V₃AsN is a metal (Eg = 0 eV). SrNbO₂N has a forbidden gap of around 1.8 eV. Take the forbidden gap of Mn0.55Zn0.45GeN2 to be 2.6 eV. The forbidden gap of Ca₂InN is 0 eV, as it is metallic.